HfS1.81Te0.19 and NaHfCuS3 have band gaps of 0.88 and 1.5 eV, respectively. HfNb is metallic, so its band gap is 0 eV. SmHfO2N has a band gap of 2.85 eV. CuGe2Hf is a metallic conductor, and has no band gap. What is the band gap of HfS0.8Se1.2? It is around 1.54 eV. What is the band gap of Hf5Ge3? It has none, as it is a metal. Lead hafnate (PbHfO3) has a 3.4 eV band gap. For BaHf0.365Zr0.635S3, Eg = 1.89 eV. Take the band gap of hafnium(IV) nitride to be 1.8 eV.